- Ni2SnU2 (P4/mbm, up to 300 K, by a Curie–Weiss fit, on a single crystal): effective paramagnetic moment (lab-measured) 2.7 μB
- EuGa4 (I4/mmm, in the basal plane, by magnetic susceptibility, on a single crystal): effective paramagnetic moment (lab-measured) 7.88 μB